Band gap
- zinc indium telluride: 1.4 eV
- Bi3Te: 0 eV
- Ag2Mo3Te3O16: 2.85 eV
- Cd0.9716Zn0.0284Te: 1.53 eV
- dicopper telluride (Cu2Te): 1.04 eV
- potassium hexaiodotellurate(IV): 1.38 eV
- BaTeO3 (P21/m): 3.7 eV
- YCuTe2: 0.6 eV
- EuGa2Te4: 1.1 eV
- Cd0.9Be0.1Te: 1.72 eV